Some typical values of the forbidden gap are 0 eV for Mo₃Tc, 0.07 eV for zirconium pentatelluride (ZrTe₅), 1.2 eV for CuTe₂Cl, 0.2 eV for GeSbBiTe₄, 0.22 eV for indium monotelluride, 1.44 eV for CuGaSe0.75Te1.25, 2.0 eV for Te₂V₂O₉, 1.2 eV for RuSb₂Te, 1.95 eV for Li₂TeS₃ and 3.5 eV for magnesium telluride.